UPd2Sn has a gap of 0 eV. It is a metal.

The gap of UPdSn is 0 eV, as it is metallic.

The gap of LuPd2Si2 is 0 eV, as it is metallic.

ScPdGe has a gap of 0 eV. It is a metal.

Palladium (Pd) has no gap: it is a metal.

The gap of YbPd2Si2 is 0 eV, as it is metallic.